| Crystal | Band gap (eV) |
|---|---|
| Sr₂Mg(BO₃)₂ | 7.21 |
| CaMg₂AlN₃ | 3.54 |
| K2Mg0.5Zn2.5Se4 | 3.06 |
| HgMg | 0 |